Gap
- Cu3SbSe4: 0.31 eV
- TaFeSb: 0.53 eV
- Pb9Sb8S21: 1.5 eV
- CrSb2: 0.16 eV
- Al0.2Ga0.8Sb: 0.94 eV
- SbO2: 3.26 eV